Ge (Fd-3m, 300 K) | measured | thermal conductivity of the isotopically enriched crystal 68.7 W/(m K)